Gap
- Au₅Al₂: 0 eV
- USnAu: 0 eV
- UAu₂In: 0 eV
- AuTl: 0 eV
- CsAu(IO₃)₄: 2.6 eV
- caesium auride: 2.5 eV